Reported measurements

formula	value (experimental) [A^3/atom]
Al (Fm-3m, polycrystal, 295 K): Atomic volume of hcp Al at 235 GPa and room temperature, against 8.274 Å^3 for the coexisting fcc Al (no change within error on going from fcc to hcp)	8.269